Reported measurements

In the laboratory, Nb2FeO6 (Pbcn) shows a unit cell of a = 14.24 Å, b = 5.73 Å, c = 5.08 Å, 11.5 Å³ per atom.
In the laboratory, Fe3Si0.8P0.2 (Fm-3m) shows a unit cell of a = 5.66 Å.